EuNiGe₃ is a metal (E_g = 0 eV).

What is the forbidden gap of EuIr₂Si₂? It has none, as it is a metal.

What is the forbidden gap of EuNi₂P₂? It has none, as it is a metal.

EuFe₂P₂ is metallic, so its forbidden gap is 0 eV.